Some typical values of the energy gap are 2.15 eV for AgGaGe2Se6, 1.31 eV for Cu2.09Zn1.06Ge0.95Se4, 0.61 eV for Ge0.946Sn0.054, 0 eV for GePt, 0 eV for GePtYb, 0.71 eV for Mg2Ge0.8Si0.2, 3.03 eV for ZnGeGaN3, 0.7 eV for Si0.046Ge0.945Sn0.009, 2.77 eV for Sr2CoGe2S6O and 0 eV for Fe2Ge2Yb.